{"formula": "As3H5O10 (P-1)", "source": "measured", "unit cell": "10.29 Å³ per atom"}
{"formula": "Ti3Ni4 (R-3, 293 K)", "source": "measured", "unit cell": "a = 11.177 Å, c = 5.058 Å, 13.03 Å³ per atom"}
{"formula": "PrMg (Pm-3m)", "source": "measured", "unit cell": "a = 3.88 Å, 29.21 Å³ per atom"}
{"formula": "Cs2H4RuNCl5O3 (P21/c)", "source": "measured", "unit cell": "20.13 Å³ per atom"}
{"formula": "NiAsS (P213)", "source": "measured", "unit cell": "a = 5.685 Å"}
{"formula": "H6C3N3Cl (P21/c, 293 K)", "source": "measured", "unit cell": "10.74 Å³ per atom"}
{"formula": "Sr2GaGeN (P21/m, 173 K)", "source": "measured", "unit cell": "a = 6.885 Å, b = 4.043 Å, c = 8.68 Å"}
{"formula": "Ca4YbB3O10 (Cm, powder, 295 K)", "source": "measured", "unit cell": "a = 8.061 Å, b = 16.005 Å, c = 3.518 Å"}
{"formula": "Cr3Pt (Pm-3n)", "source": "measured", "unit cell": "a = 4.712 Å, 13.08 Å³ per atom"}
{"formula": "H9C6IBr2N2 (P-1, 293 K)", "source": "measured", "unit cell": "13.57 Å³ per atom"}
{"formula": "K2PtI6 (P4/mnc)", "source": "measured", "unit cell": "a = 7.717 Å, c = 11.454 Å, 37.90 Å³ per atom"}
{"formula": "Ti4(NbAl3)3 (P4/mmm)", "source": "measured", "unit cell": "a = 5.607 Å, c = 8.27 Å"}
{"formula": "Hf2Pt3 (Cmcm, powder, 295 K)", "source": "measured", "unit cell": "a = 14.653 Å, b = 4.874 Å, c = 4.867 Å"}
{"formula": "La2(WO4)3 (C2/c, powder)", "source": "measured", "unit cell": "a = 7.871 Å, b = 11.828 Å, c = 11.643 Å"}
{"formula": "CePd3S4 (Pm-3n)", "source": "measured", "unit cell": "a = 6.713 Å"}
{"formula": "ZnAs2O4 (P21/c)", "source": "measured", "unit cell": "14.33 Å³ per atom"}
{"formula": "Sr3InP3 (Pnma)", "source": "measured", "unit cell": "a = 12.809 Å, b = 4.33 Å, c = 13.866 Å, 27.47 Å³ per atom"}
{"formula": "PW (Pnma)", "source": "measured", "unit cell": "a = 5.717 Å, b = 3.238 Å, c = 6.219 Å, 14.39 Å³ per atom"}
{"formula": "Mn3Ge2H12S7N4 (Pbcn, 293 K)", "source": "measured", "unit cell": "a = 9.107 Å, b = 13.923 Å, c = 12.75 Å, 14.43 Å³ per atom"}
{"formula": "C14H12CuN6O2S2 (P-1, 296 K)", "source": "measured", "unit cell": "11.76 Å³ per atom"}
{"formula": "Nb2AlC (P63/mmc, powder)", "source": "measured", "unit cell": "a = 3.106 Å"}
{"formula": "YAsO4 (I41/amd)", "source": "measured", "unit cell": "a = 6.89 Å, c = 6.269 Å, 12.40 Å³ per atom"}
{"formula": "AsS (P21/c, 296 K)", "source": "measured", "unit cell": "24.89 Å³ per atom"}
{"formula": "Ce3B2N4 (Immm, powder)", "source": "measured", "unit cell": "a = 3.565 Å, b = 6.316 Å, c = 10.713 Å"}